As measured, Ga (Cmce) is found to have a unit cell of a = 4.511 Å, b = 7.645 Å, c = 4.517 Å, 19.47 Å³ per atom. As measured, TbTe (Fm-3m) is found to have a unit cell of a = 6.102 Å, 28.40 Å³ per atom.